Some typical values of the energy gap are 2.02 eV for BaCu3InS4, 1.4 eV for Cu2Tl2SnS4, 1.21 eV for Cu2.05Mn0.98Sn0.99Se4 and 0.72 eV for Cu3YTe3.